The band-gap energy is 0 eV for U2Pd2In, 0.4 eV for palladium diselenide (PdSe2), 0.05 eV for LaPdBi, 0 eV for Pd2Se, 0.1 eV for yttrium palladium bismuthide, 0 eV for Bi2Pd, 0.7 eV for palladium disulfide (PdS2), 0 eV for LaPd3, 0 eV for Pd3Te and 0 eV for PdAuScAl.